Consider Ag₂BaGeS₄, which has a band gap of approximately 2.12 eV.

Ag₅SbS₄ is a semiconductor. Its band gap is 1.6 eV.

Consider KAg₂PS₄, which has a band gap of around 2.92 eV.

Take the band gap of Ag₈SiSe₆ to be around 0.97 eV.

For CsZnAgS₂, the band gap is 2.12 eV.

It takes 1.38 eV to lift an electron across the band gap of Ag₂HgSnS₄.